Energy gap
- WS₂: 1.35 eV
- Na₆CdS₄: 2.92 eV
- Ba3In2O5Cu2S0.5Se1.5: 1.44 eV
- Cu₃HoS₃: 1.65 eV
- NaBa₄Ge₃S₁₀Cl: 3.49 eV
- Er₂Ti₂S₂O₅: 1.94 eV